Cs2HgSe2 is known to have a band gap of about 2.9 eV.

The band gap in HfS0.51Se1.49 amounts to 1.35 eV.

Take the band gap of Tl4PbSe3 to be around 0.34 eV.

BaHgSe2 is known to have a band gap of 1.56 eV.

Zn5CdSe6's band gap is 2.43 eV.

Ta2Se has no band gap: it is a metal.